Measured properties

[experimental] MnAlCu2 (Fm-3m, 300 K): elastic constant C12 = 96.8 GPa
[experimental] Ge3Pb5O11 (P3, 298 K): elastic constant C12 = 25.2 GPa
[experimental] Mg2SiO4 (Imma): elastic constant C12 = 65.6 GPa
[experimental] CH4N2O (P-421m, 293 K): elastic constant C12 = 10.7 GPa
[experimental] Zr (P63/mmc): elastic constant C12 = 74 GPa
[experimental] BaBrF (P4/nmm): elastic constant C12 = 25 GPa
[experimental] YNi2B2C (I4/mmm, 300 K): elastic constant C12 = 157 GPa
[experimental] Mo (Im-3m, body-centered cubic): elastic constant C12 = 163 GPa